Manganese gallium selenide (MnGa2Se4) is a semiconductor with an energy gap of about 2.5 eV.

What is the energy gap of CuGa0.25In0.75Se2? It is 1.13 eV.

It takes about 2.96 eV to lift an electron across the energy gap of MgGa2Se4 (I-4).

CuIn0.88Ga0.12Se2 is characterized by an energy gap of around 1.02 eV.